Band gap
- Bi3Fe: 0 eV
- EuFe2As2: 0 eV
- Fe3C: 0 eV
- Dy(FeGe)2: 0 eV
- FeGe2: 0 eV
- TlFeTe2: 0.42 eV